ErPdSb is characterized by a bandgap of approximately 0.28 eV. Pd₂YSn is metallic, so its bandgap is 0 eV. Pd₃Sn₂ has no bandgap: it is a metal. CePd₅Al₂ is a metal, with no bandgap. Li₂Pd₃B has a bandgap of 0 eV. It is a metal. SrPd₂As₂ is a metal (Eg = 0 eV).